Going from Ga2Se0.6Te2.4 to TlGaS₂, the energy gap rises from 1.2 eV to 2.45 eV.

Li₃GaN₂ ($E_g$ = 4.15 eV) is a wide-gap material.

UGa₃ is metallic, so its energy gap is 0 eV.